Tl2Hg3S4
Band gap: 2.05 eV

LiEuAsS3
Band gap: 2.0 eV

TlMo6S8
Band gap: 0 eV

Li2SrGeS4
Band gap: 3.75 eV

Mo6I2S6
Band gap: 0 eV

RhAsS
Band gap: 1.2 eV